- CoSi (P213): Lower bound on the solid solubility of Ga replacing Si in CoSi: arc-melted CoSi1-xGax stays single-phase B20, with a lattice constant linear in x, up to the highest nominal content tried (x = 0.20), so the limit lies above this value: value (measured) 20 mol% Ga on the Si site